Values from experiment

| compound | band topology, experimental |
|---|---|
| KHgSb (P63/mmc, at 10 K, by angle-resolved photoemission, on a single crystal) | crystalline |